It takes approximately 2.34 eV to lift an electron across the bandgap of GdBi₂ClO₄.

The bandgap of Zn0.76Ga0.24N0.24O0.76 is 2.83 eV.

For BaGa₂GeS₆, the bandgap is 3.26 eV.

For UPd₂Ga, the bandgap is zero.

The bandgap of Ti₃GaO is 0 eV, as it is metallic.

The conduction band of Li0.2Zn0.8Ge1.2Ga0.8N3 lies 3.16 eV above its valence band.